Values from experiment

WS2 (P63/mmc, nanostructure, 2 layers): Shift of the direct A exciton absorption peak of bilayer WS2 per 1% of in-plane uniaxial tensile strain, applied through the substrate; in-plane crystal direction not stated. Negative means a redshift under tension (uncertainty 2 meV/%) | experimental | value -70 meV/%
InSe (R3m, nanostructure, 10 nm): Increase of the band-gap photoluminescence energy of a 10 nm thick gamma-InSe flake per 1% in-plane uniaxial compressive strain (positive value = gap widens under compression; up to 0.62% compression, in-plane direction not stated) | experimental | value 133 meV/%
WSe2 (P63/mmc, nanostructure, 1 layer): Shift of the B exciton energy of monolayer WSe2 per 1% of in-plane biaxial strain of the substrate, tensile positive (uncertainty 10 meV/%). Measured in compression down to about -1.2%, where the exciton moves up in energy, with the purely thermal shift subtracted | experimental | value -129 meV/%
WSe2 (P-6m2, film, 1 layer, 10 K): Redshift (fall in energy) of the bright K-K A exciton, the optical gap, of monolayer WSe2 per 1% of biaxial tensile in-plane strain, at 10 K and strains up to about 1.5%; a positive number means the energy falls under tension; uncertainty 6 meV/% | experimental | value 118 meV/%
WS2 (P-6m2, film, 1 layer, 295 K): Shift of the neutral A-exciton emission (direct optical gap) of monolayer WS2 per 1% of equibiaxial in-plane tensile strain, measured from 0 to 0.45%; negative means the energy falls under tension | experimental | value -130 meV/%
WSe2 (P63/mmc, nanostructure, 1 layer): Shift of the A exciton energy of monolayer WSe2 per 1% of in-plane biaxial strain of the substrate, tensile positive (uncertainty 3 meV/%). Measured in compression down to about -1.2%, where the exciton moves up in energy, with the purely thermal shift subtracted | experimental | value -120 meV/%
P (Cmce, film, 3 layers): Shift of the lowest optical transition E11 (optical band gap) of 3-layer black phosphorus per 1% of in-plane biaxial strain, tensile positive (the gap widens under tension); linear fit within about ±0.3% | experimental | value 158 meV/%
InSe (R3m, nanostructure, 8 layers): Decrease of the band-gap photoluminescence energy of an 8-layer (about 6 nm) gamma-InSe flake per 1% in-plane uniaxial tensile strain (positive value = gap narrows under tension; strain up to 1.06%, in-plane direction not stated) | experimental | value 154 meV/%
WSeS (R3m, nanostructure, 1 layer): Size of the shift of the photoluminescence peak (A exciton and trion) per 1% of biaxial tensile strain along each in-plane axis, in a suspended WS1.3Se0.7 alloy monolayer; from a 5 meV shift over only 0.04% strain, reported as matching the calculated fall of the gap under tension | experimental | value 125 meV/%
ZrSe3 (P21/m, film, quasi-1D layered trichalcogenide, 300 K): shift rate of excited-state absorption peak PA2 (C1-C6 at X) with uniaxial strain along b, tensile positive | experimental | value -69 meV/%
WS2 (P63/mmc, nanostructure, 2 layers): Shift of the direct A exciton emission of bilayer WS2 per 1% of in-plane uniaxial tensile strain, applied through the substrate; in-plane crystal direction not stated. Negative means a redshift under tension (uncertainty 5 meV/%) | experimental | value -61 meV/%
InSe (R3m, nanostructure, 12 nm): Decrease of the band-gap photoluminescence energy of a 12 nm thick gamma-InSe flake per 1% nominal in-plane uniaxial tensile strain (positive value = gap narrows under tension; strain up to 1.06%, in-plane direction not stated). The authors think incomplete strain transfer lowers the rate in flakes thicker than 10 nm | experimental | value 101 meV/%
InSe (R3m, few layer, 4 layers, gamma, layered, 300 K): magnitude of optical gap redshift per 1% uniaxial tensile strain, 4-layer | experimental | value 100 meV/%
InSe (R3m, nanostructure, 20 nm): Decrease of the band-gap photoluminescence energy of a 20 nm thick gamma-InSe flake per 1% nominal in-plane uniaxial tensile strain (positive value = gap narrows under tension; strain up to 0.88%, in-plane direction not stated). The authors think incomplete strain transfer lowers the rate in flakes thicker than 10 nm | experimental | value 88 meV/%
InSe (P-6m2, few layer, 30 layers, epsilon stacking, hexagonal layered): magnitude of direct gap decrease at Gamma per % biaxial tensile strain, 30 layers | experimental | value 63 meV/%